The forbidden gap of niobium monoarsenide is 0 eV, as it is metallic.

For Na₂SrSnS₄, E_g = 3.12 eV.

NaSbTe₂ (E_g = 0.47 eV) is a narrow-gap material.

The forbidden gap of NaSb (0.82 eV) is narrower than that of Na₆Cd₇S₁₀ (2.62 eV).

What is the forbidden gap of Na₂Ba₆Si₄₆? It has none, as it is a metal.

For Na₃In₂P₃, E_g = 1.27 eV.

It takes approximately 3.49 eV to lift an electron across the forbidden gap of NaBa₄Ge₃S₁₀Cl.

How wide is the forbidden gap in Na₄MgSi₂Se₆? It's approximately 2.85 eV.

NaFe(WO₄)₂ has a 2.3 eV forbidden gap.